Table 2. Band gap of some solids
Material	$E_g$ (eV)
GdBi2ClO4	2.34
NdNiO3	0.2